Reported measurements

| formula | optical gap [eV], measured |
|---|---|
| Nb3Br8 (R-3m, layer-dimerized low-temperature phase, FTIR transmission spectroscopy) | 0.37 |
| Cs3Bi2Cl9 (Pnma, the energy of the exciton peak, at room temperature, by spectroscopic ellipsometry, on a single crystal) | 3.28 |
| CdO (Fm-3m, film, 5 nm, optical absorption) | 2.88 |
| WSeS (P3m1, film, 1 layer, reflectance contrast and photoluminescence, 4 K) | 1.89 |
| KZn2BO3Cl2 (R32, UV absorption (cutoff) edge) | 6.39 |
| LaH3 (Fm-3m, at an unstated temperature, by reflectance and transmittance measurements, on a film) | 1.87 |
| LaZnPO (P4/nmm, roughly, at an unstated temperature, by optical spectroscopy, on a film) | 1.7 |
| CsGaSe3 (P21/c, at an unstated temperature, by diffuse reflectance, on a powder) | 2.17 |
| WS1.3Te0.7 (P63/mmc, nanostructure, 1 layer, photoluminescence) | 1.75 |
| Sc2O3 (Ia-3, polycrystal, Tauc analysis of the UV absorption edge) | 5.65 |
| WSSe (R3m, film, 1 layer, photoluminescence band centre) | 1.84 |
| Sm2CuO4 (I4/mmm, film, 30 nm, optical absorption) | 1.7 |
| C6H6 (Pbca, film, synchrotron UV absorption, 25 K) | 4.69 |
| Cd0.997Bi0.003O (Fm-3m, film, optical absorption) | 2.34 |
| C10H8 (P21/c, lowest singlet exciton) | 3.9 |
| MgSiAs2 (I-42d, at an unstated temperature) | 1.83 |
| LaN5Si3 (P212121, as the onset of absorption, at an unstated temperature, by diffuse reflectance) | 4.5 |
| MgWO4 (P2/c, at an unstated temperature, by ultraviolet–visible spectroscopy, on a sample made by solid-state reaction) | 4.17 |
| Cs3Sb2Br9 (P-3m1, powder, absorption edge) | 2.52 |
| Cs2AgBiBr6 (Fm-3m, an indirect gap, at an unstated temperature, from a Tauc plot of absorbance, on a film) | 2.25 |
| Rb2SnCl6 (Fm-3m, nanostructure, UV-vis diffuse reflectance) | 4.69 |
| PtS (P42/mmc, at an unstated temperature, by diffuse reflectance) | 1.4 |
| CdSe (P63mc, nanostructure, 1.4 nm, (11-20) face, UV-vis absorption) | 2.75 |
| C18H12 (P-1, transmission EELS, 20 K) | 2.38 |